Ni₃B
Band gap: 0 eV

Li₂B₄O₇
Band gap: 10.1 eV